Table 6. Band gap of some solids
Material	$E_g$ (eV)
VAl(TeO4)2	2.9
chromium silicon tritelluride (CrSiTe3)	0.4
BaTeO3 (P21/m)	3.7
samarium(II) telluride (SmTe)	0.63
PbTb2Te4	0.49
rubidium hexabromotellurate	2.19
GaSe0.32Te0.68	1.77
PbSe0.5Te0.5	0.3
HfS1.81Te0.19	0.88
Cu0.75Ag0.2InTe2	0.93